| Crystal | Band gap (eV) |
|---|---|
| Na2HC3N3O3 | 5.06 |
| HfGeTe4 | 0.6 |